Table 9. Band gap of some solids
Material	$E_g$ (eV)
Cu2SrSiS4	3.04
copper zinc silicon selenide (Cu2ZnSiSe4)	2.2
Cu2ZnSn0.5Si0.5S4	1.7
Ba3Si6O12N2	5.25